By experiment, one obtains for Cu6Si6O18 (R-3, powder, dehydrated dioptase, UV-VIS reflectance, 300 K) a band gap of 3.5 eV.